Pb₂Se₂O₇ is characterized by a band gap of approximately 3.49 eV. The valence and conduction bands of PbTe0.65Se0.35 are separated by around 0.3 eV. CsPb2Cl3.57Br1.43 is a wide-gap material. Its band gap is around 4.1 eV. How wide is the band gap in Pb₅Sb₈S₁₇? It's around 1.5 eV.